Reported measurements

Measurements on TiNiSn (F-43m, powder, half-Heusler) yield a unit cell of a = 5.931 Å.
Measurements on NdSi2Ag2 (I4/mmm) yield a unit cell of a = 4.212 Å, c = 10.69 Å, 18.97 Å³ per atom.
By experiment, one obtains for CuH4C3N2Cl3 (P-1, 293 K) a unit cell of a = 3.878 Å, b = 9.271 Å, c = 10.716 Å.
By experiment, one obtains for YbCuAs2 (P4/nmm) a unit cell of c = 9.743 Å.
By experiment, one obtains for U0.8Lu0.2O2 (Fm-3m) a unit cell of a = 5.408 Å.
Measurements on H4C4N2O3 (P212121, 168 K) yield a unit cell of a = 4.897 Å, b = 7.205 Å, c = 14.719 Å, 9.99 Å³ per atom.
By experiment, one obtains for Sr3GaP3 (Cmce, 200 K) a unit cell of a = 18.786 Å, b = 6.387 Å, c = 12.403 Å.
Measurements on RbNa8Ga3As6 (Pnma, 200 K) yield a unit cell of a = 22.843 Å, b = 4.789 Å, c = 16.861 Å, 25.62 Å³ per atom.